Table 5. Band-gap energy of some solids
Material	E_g (eV)
Te2V2O9	2.0
NdCrO3	3.1
CaTa2O6	4.0
Ti0.9532V0.0468O2	3.12
KNb3O8	3.7
HoVO4	3.79
TeO2	3.8
CrOCl	2.8
FeNbO4	2.05
PrMnO3	1.0